$E_g$(SrB4O7) = 10.33 eV.

Sr0.97La0.03TiO3 is characterized by a bandgap of 3.12 eV.

SrZnSnSe4 is a semiconductor with a bandgap of 2.14 eV.

How wide is the bandgap in SrCdGeSe4? It's about 1.9 eV.